Measured properties

compound	unit cell (measured)
TlReO4 (I41/a, powder, 50 K)	a = 5.79 Å, c = 12.87 Å
PuOs2 (P63/mmc)	a = 5.34 Å, c = 8.68 Å
TaCu3S4 (P-43m, powder)	a = 5.5 Å
Mn4GeP4H12O22 (P21/c, 173 K)	9.5 Å³ per atom
Au0.60Fe0.40 (Fm-3m, 300 K)	a = 3.95 Å
K4ZnP2 (R-3m)	a = 5.66 Å
AlSb (F-43m)	a = 6.13 Å, 28.7 Å³ per atom
H2C2N (Pna21, 260 K)	a = 11.69 Å, b = 9.5 Å, c = 3.8 Å, 10.5 Å³ per atom
Cs2SnBr0.23Cl5.77 (Fm-3m)	a = 10.4 Å
Ni1.85Mg0.15GeO4 (Fd-3m)	a = 8.22 Å
Na5Zr2F13 (C2/m)	13.3 Å³ per atom
TlZnP3O9 (Pbcm)	a = 5.12 Å, b = 11.88 Å, c = 12.98 Å, 14.1 Å³ per atom